When Sr3Fe2F2O5 (I4/mmm, powder) is measured, the unit cell is a = 3.91 Å, c = 21.38 Å.
Researchers measured Er2Ni1.78In (P4/mbm, 1.6 K) and found that its unit cell is a = 7.3 Å, c = 3.59 Å.